Strontium pyroniobate (Sr2Nb2O7) ($E_g$ = 3.9 eV) is a wide-gap material.

Lithium bismuthate (LiBiO3) is known to have an energy gap of 1.63 eV.

In2O3(ZnO)3 and yttrium oxysulfide have energy gaps of 2.6 and 4.7 eV, respectively.

For Zn0.4Mg0.6WO4, $E_g$ = 4.76 eV.

The energy gap of NaFe(WO4)2 (2.3 eV) is narrower than that of dysprosium niobate (4.93 eV).

The valence and conduction bands of silver(I) selenite (Ag2SeO3) are separated by 3.72 eV.

With an energy gap of around 5.3 eV, gadolinia (Gd2O3) is an insulator.

How wide is the energy gap in lead selenate? It's 4.3 eV.